Laboratory data

Li2AgGe (R-3m, 150 K) was studied experimentally, and its unit cell equals a = 4.442 Å, c = 42.71 Å, 15.20 Å³ per atom.
As measured, Hf2CuSb3 (P-4m2) is found to have a unit cell of a = 3.922 Å, c = 8.595 Å, 22.03 Å³ per atom.
C8H18N4O6 (P21/c, 150 K) was studied experimentally, and its unit cell equals a = 7.74 Å, b = 6.44 Å, c = 13.54 Å.
Ce2Rh3Si5 (Ibam, powder, orthorhombic U2Co3Si5-type, Ibam setting) was studied experimentally, and its unit cell equals a = 9.895 Å, b = 11.758 Å, c = 5.811 Å.
BaU6O23 (Pna21) was studied experimentally, and its unit cell equals a = 30.167 Å, b = 12.072 Å, c = 7.146 Å, 21.69 Å³ per atom.
Nb0.4Ta0.6Se2 (P63/mmc) was studied experimentally, and its unit cell equals a = 3.44 Å, c = 12.6 Å.
As measured, Cs6Cl4O (R-3c) is found to have a unit cell of a = 13.247 Å, c = 16.58 Å, 38.18 Å³ per atom.
Sm2Ga9Ru5 (I4/mmm, 293 K) was studied experimentally, and its unit cell equals a = 6.163 Å, c = 13.519 Å, 16.05 Å³ per atom.
As measured, GdNiAl3 (Pnma, polycrystal) is found to have a unit cell of a = 8.164 Å.
As measured, UPb (I41/amd) is found to have a unit cell of a = 4.579 Å, c = 10.518 Å, 27.57 Å³ per atom.
As measured, HgBC4N4 (Pbcm) is found to have a unit cell of a = 5.689 Å, b = 32.809 Å, c = 7.445 Å, 17.37 Å³ per atom.
FeAg2SnS4 (I-42m) was studied experimentally, and its unit cell equals a = 5.74 Å, c = 10.96 Å, 22.57 Å³ per atom.
As measured, GdCrSb3 (Pbcm) is found to have a unit cell of a = 12.75 Å, b = 6.15 Å, c = 6.01 Å.
As measured, Sr2CrO4 (Pna21) is found to have a unit cell of a = 14.182 Å, b = 5.788 Å, c = 10.1 Å, 14.80 Å³ per atom.
ZrRuAs (P-62m) was studied experimentally, and its unit cell equals a = 6.586 Å, c = 3.891 Å.
NaAlH4 (I41/a, powder, tetragonal, 8 K) was studied experimentally, and its unit cell equals a = 4.98 Å, c = 11.15 Å.
Mn3AgN (Pm-3m) was studied experimentally, and its unit cell equals a = 4.019 Å, 12.99 Å³ per atom.
As measured, MnPH15C3NCl3O3 (P21, 290 K) is found to have a unit cell of 10.66 Å³ per atom.
CuSbS2 (Pnma) was studied experimentally, and its unit cell equals a = 6.02 Å, b = 3.791 Å, c = 14.485 Å, 20.66 Å³ per atom.
As measured, CeAg2Ge2 (I4/mmm, powder, 1.5 K) is found to have a unit cell of c = 10.929 Å.
As measured, BaY2CuO5 (Pnma) is found to have a unit cell of a = 12.181 Å, b = 5.658 Å, c = 7.132 Å, 13.65 Å³ per atom.
K8Na3Tl13 (R-3m) was studied experimentally, and its unit cell equals a = 11.089 Å, c = 23.154 Å.
PtO2 (P-3m1, powder) was studied experimentally, and its unit cell equals a = 3.1 Å, c = 4.16 Å.
Tm0.95Dy0.05Al2 (Fd-3m) was studied experimentally, and its unit cell equals a = 7.779 Å.